HgCr2Se4
Band gap: 0.84 eV

BaHgSe2
Band gap: 1.56 eV

Cd2Hg2Br2S2
Band gap: 2.41 eV

Hg3NbF6
Band gap: 0 eV

Hg3Zr
Band gap: 0 eV

Hg2GeSe4
Band gap: 1.17 eV

Hg3K
Band gap: 0 eV

CsHgSbSe3
Band gap: 1.65 eV

Hg2Na
Band gap: 0 eV

CsHgYSe3
Band gap: 2.54 eV